Tl2Pt3 is a metal (E_g = 0 eV).

TlSn2I5 is known to have a band gap of 2.14 eV.

Tl2GeSe3 is a semiconductor. Its band gap is approximately 1.7 eV.

Thallium arsenic selenide (Tl3AsSe3) is characterized by a band gap of around 1.3 eV.

What is the band gap of thallium(III) oxide? It is 1.4 eV.

How wide is the band gap in AgTlTe2? It's 0.6 eV.